In the laboratory, Cu2Fe2Ge4O13 (P21/m, monoclinic, antiferromagnetic state, for Cu, 1.5 K) shows an ordered moment of 0.38 μB.
In the laboratory, MnPS1.5Se1.5 (R-3, layered rhombohedral, MnPSe3 type, for Mn, 15 K) shows an ordered moment of 4.37 μB.
According to lab measurements, DyTiGe (P4/nmm, powder, for Dy, 2 K) has an ordered moment of 9.4 μB.
According to lab measurements, PrFeAsO (Cmme, powder, orthorhombic Cmma (distorted ZrCuSiAs type), for Fe, 30 K) has an ordered moment of 0.35 μB.
In the laboratory, Nd2Zr2O7 (Fd-3m, with smaller moments found in single crystals, at a very low temperature, by neutron diffraction, on a polycrystal, for Nd) shows an ordered moment of 1.15 μB.
In the laboratory, MnGeCoNi (Fm-3m, for Mn, 6 K) shows an ordered moment of 2.95 μB.
According to lab measurements, NdMg3 (Fm-3m, for Nd, 2 K) has an ordered moment of 1.3 μB.
In the laboratory, Cr0.908Fe0.092 (Im-3m, for Cr, 4.2 K) shows an ordered moment of 0.49 μB.
In the laboratory, EuCu2Ge2 (I4/mmm, polycrystal, for Eu, 5 K) shows an ordered moment of 6.7 μB.
According to lab measurements, CoO (Fm-3m, powder, for Co, 100 K) has an ordered moment of 3.864 μB.
In the laboratory, MnCu2SiS4 (Pmn21, powder, for Mn, 2 K) shows an ordered moment of 4.1 μB.
In the laboratory, DyTiSi (P4/nmm, powder, for Dy, 2 K) shows an ordered moment of 9.4 μB.
According to lab measurements, Fe3.3Sn (P63/mmc, for Fe, 5 K) has an ordered moment of 2.38 μB.
According to lab measurements, CsCoCl3 (P63/mmc, extrapolated to 0 K, by neutron diffraction, on a single crystal, for Co) has an ordered moment of 3.11 μB.
In the laboratory, NiWO4 (P2/c, by neutron diffraction, on a single crystal, for Ni) shows an ordered moment of 2.25 μB.
In the laboratory, NaFeAs (Cmme, layered iron pnictide, orthorhombic at low temperature, for Fe) shows an ordered moment of 0.1 μB.
According to lab measurements, RbMnAs (P4/nmm, powder, for Mn, 10.6 K) has an ordered moment of 4.05 μB.
According to lab measurements, NdAlGe (I41md, noncentrosymmetric tetragonal I4_1md, for Nd, 1.5 K) has an ordered moment of 3 μB.
According to lab measurements, LaSr2Mn2O7 (I4/mmm, bilayer Ruddlesden-Popper, tetragonal, type-A AFM, for Mn, 20 K) has an ordered moment of 2.63 μB.
In the laboratory, YbAgGe (P-62m, for Yb) shows an ordered moment of 1.62 μB.
In the laboratory, Fe3BO5 (Pnma, powder, low-temperature charge-ordered ludwigite, doubled c, for Fe, 10 K) shows an ordered moment of 4 μB.
In the laboratory, TiMnO3 (R-3, powder, for Mn, 4.2 K) shows an ordered moment of 4.55 μB.
In the laboratory, MnNi3 (Pm-3m, for Mn) shows an ordered moment of 3.5 μB.
In the laboratory, CrFeAs (P-62m, for Cr, 2.5 K) shows an ordered moment of 0.89 μB.
In the laboratory, ZrMn6Ge4.8Ga1.2 (P6/mmm, for Mn, 10 K) shows an ordered moment of 2.13 μB.
According to lab measurements, U2In8Rh (P4/mmm, for U) has an ordered moment of 1.7 μB.
In the laboratory, BaCr2As2 (I4/mmm, at 2 K, by neutron diffraction, on a powder, for Cr) shows an ordered moment of 1.88 μB.
According to lab measurements, U2SN2 (P-3m1, for U, 4 K) has an ordered moment of 1.4 μB.
According to lab measurements, CrPS4 (C2/m, powder, for Cr, 3 K) has an ordered moment of 2.8 μB.
According to lab measurements, Ba3NdRu2O9 (C2/c, 6-layer polytype, powder, for Nd, 10 K) has an ordered moment of 1.65 μB.
According to lab measurements, TlFeSe2 (C2/m, give or take 0.2, for Fe) has an ordered moment of 2.1 μB.
In the laboratory, MnPtSn (F-43m, powder, cubic half-Heusler, for Mn, 2 K) shows an ordered moment of 3.52 μB.